composition & method & quadrupole coupling [MHz] \\
\hline
K2MoO4 (C2/m, for ⁹⁵Mo, by magic-angle-spinning NMR, on a powder, for Mo) & experiment & 1.26 \\
TiO2 (I41/amd, for ⁴⁹Ti, at room temperature, by nuclear magnetic resonance, on a powder, for Ti) & experiment & 4.79 \\
KAsF6 (R-3, for ⁷⁵As, at 293 K, by nuclear magnetic resonance, on a powder, for As) & experiment & 2.87 \\
SrCrO4 (P21/c, for ⁸⁷Sr, by nuclear magnetic resonance, for Sr) & experiment & 35 \\
Mg2SiO4 (Pnma, for ²⁵Mg, the larger of two sites' couplings, by nuclear magnetic resonance, on a single crystal, for Mg) & experiment & 4.996 \\
V2O5 (Pmmn, for ⁵¹V, by nuclear magnetic resonance, on a single crystal, for V) & experiment & 0.805 \\
Ca(HO)2 (P-3m1, for ⁴³Ca, by solid-state nuclear magnetic resonance, on a powder, for Ca) & experiment & 2.56 \\
KMnO4 (Pnma, for ⁵⁵Mn, at 153 K, by nuclear magnetic resonance, on a powder, for Mn) & experiment & 1.95 \\
Rb2CrO4 (Pnma, for ⁸⁷Rb, the larger of two sites' couplings, by nuclear magnetic resonance, on a single crystal, for Rb) & experiment & 9.43 \\
CaTiO3 (Pnma, for ⁴³Ca, by solid-state nuclear magnetic resonance, on a powder, for Ca) & experiment & 2.09 \\
InBr (Cmcm, for ¹¹⁵In, at room temperature, by solid-state NMR, on a powder, for In) & experiment & 67 \\
Al4Bi2O9 (Pbam, for ²⁰⁹Bi, at 77 K, by nuclear quadrupole resonance, on small single crystals, for Bi) & experiment & 626.4 \\
MgB2 (P6/mmm, for ²⁵Mg, at room temperature, by nuclear magnetic resonance, on a powder, for Mg) & experiment & 1.49 \\